[experimental] NbSe2 (P63/mmc, 6-layer polytype, film, 1 layer): Mo fraction x on the Nb sites of monolayer Nb(1-x)Mo(x)Se2 at which the 3x3 charge-density-wave superlattice disappears (approximate; its STM Fourier peaks broaden and fade as x rises, at 0.3-2 K): value = 0.2 Mo atoms per metal site